Table 1. Band gap of some solids
Material	E_g (eV)
Bi(SbTe2)3	0.17
Pd1.5Te2	0